Some typical values of the band-gap energy are 4.9 eV for Zn3Pb3TeP2O14, 2.0 eV for SiP2, 1.9 eV for Si4P4Ru, 0.2 eV for As0.19P0.81, 2.06 eV for Cs2SnP2Se6, 8.0 eV for Li3PO4, 2.2 eV for Tl3PS4, 3.3 eV for B6P, 5.6 eV for In(PO3)3 and 1.2 eV for NiPSe3.